Experimental results

As measured, Ce0.8Nd0.2B6 (Pm-3m, 8.1 K) is found to have a unit cell of a = 4.147 Å.
C6H14F4S2Sn (P21/c, 120 K) was studied experimentally, and its unit cell equals c = 12.276 Å.